Table 8. Energy gap of some solids
Material	$E_g$ (eV)
CuCd₂InSe₄	1.05
Sr1.31Pb0.69GeSe4	1.65
Cs₂ZnSn₃Se₈	2.12
Bi₂Se₃	0.27